The accepted value for the band gap of GaInP2 is approximately 1.9 eV. The band gap of MoP2 is 0 eV, as it is metallic. It takes 0.43 eV to lift an electron across the band gap of Th3P4. Consider TlBiP2Se6, which has a band gap of approximately 1.23 eV.